Cs2CdGe3Se8 has a 2.49 eV band gap.

The band gap of CsTi0.5W1.5O6 is 3.5 eV.

The band gap in CsIn0.33W1.67O6 amounts to approximately 3.5 eV.

CsPb2Cl5 is a wide-gap material with a band gap of around 4.27 eV.

Cs2LiYBr6 has a 5.7 eV band gap.

Another example is CsNiI3, with a band gap of 1.47 eV.

The valence and conduction bands of Cs2SnCl4.25Br1.75 are separated by about 3.77 eV.

The band gap of CsBi4Te6 (0.1 eV) is narrower than that of CsZnLaTe3 (2.12 eV).

The conduction band of Cs4HgSe4HO0.5 lies approximately 1.7 eV above its valence band.